For Ca₂Si₅N₈, the band gap is 4.96 eV. How wide is the band gap in Ca₂Sn? It's about 0.9 eV. CaPtAs is a metal, with no band gap. Another example is CaTa₄O₁₁, with a band gap of about 4.4 eV. Ca₂Si has a 0.9 eV band gap. Take the band gap of CaTa₂O₆ to be about 4.0 eV. The valence and conduction bands of Ca(ZnSb)₂ are separated by 0.26 eV. What is the band gap of Cd0.5Ca0.5O? It is 2.83 eV. The valence and conduction bands of CaF₂ are separated by 12.0 eV. Ca₂GdSbO₆ exhibits a band gap of about 4.7 eV.